Lead(II) carbonate is known to have a band gap of 4.4 eV.

What is the band gap of Pb3Na? It has none, as it is a metal.

Going from PbGa2GeS6 to dicalcium lead tetraoxide (Ca2PbO4), the band gap rises from 2.37 eV to 2.94 eV.

TlPb2Br0.5I4.5 is a semiconductor. Its band gap is approximately 2.39 eV.

It takes 1.5 eV to lift an electron across the band gap of CuLaPbS3.

Pb0.91Ge0.09Se is a narrow-gap material with a band gap of 0.28 eV.

Pb0.97Sn0.03Se possesses a band gap of approximately 0.24 eV.

The band gap of Ca5MnPb3 is 0 eV, as it is metallic.

The valence and conduction bands of CsPb2Cl5 are separated by 4.27 eV.